LiBr
Forbidden gap: 7.6 eV

CdBr2
Forbidden gap: 4.5 eV

PbBr2
Forbidden gap: 4.23 eV

CsPbBr0.9Cl2.1
Forbidden gap: 2.72 eV

Cs2SnBr4.25Cl1.75
Forbidden gap: 3.33 eV

PbSbO2Br
Forbidden gap: 2.67 eV